Cs₂AgBr₂I is characterized by an energy gap of 3.53 eV. Consider Ba1.8H2.6I, which has an energy gap of approximately 3.1 eV. Silver iodate has an energy gap of around 3.4 eV. It takes 2.8 eV to lift an electron across the energy gap of thallous iodide.